Values from experiment

GaCuO2 (R-3m): Pressure coefficient dω/dP of the Raman-active A1g mode (729 cm-1 at ambient pressure); positive means the mode stiffens under compression | experimental | value 4.64 cm-1/GPa
PbWO4 (I41/a, scheelite, 300 K): nu1(Ag) at 906 cm-1 | experimental | value 0.8 cm-1/GPa
Al2O3 (R-3c): Pressure slope of the Eg Raman mode at 378.7 cm-1 in sapphire, up to 1 GPa; positive means the frequency rises under hydrostatic compression | experimental | value 1.37 cm-1/GPa
YVO4 (I41/amd): Pressure coefficient dω/dP of the highest Raman mode of zircon-type YVO4, the A1g symmetric V-O stretch at 891.1 cm-1, under hydrostatic pressure (positive: stiffens on compression) | experimental | value 5.99 cm-1/GPa
CuBr (F-43m, 10 K): Linear pressure coefficient of the highest-frequency component of the anomalous LO Raman band of zinc-blende CuBr at 10 K, as observed with no correction for Fermi resonance, from a quadratic fit over 0-4 GPa (positive: the frequency rises under compression; ±0.2) | experimental | value 4.4 cm-1/GPa
MgF2 (P42/mnm, rutile, 300 K): Eg, dnu/dp | experimental | value 4.1 cm-1/GPa